Some typical values of the band gap are 2.55 eV for K2PdC2 and 0 eV for LuPd2Sn.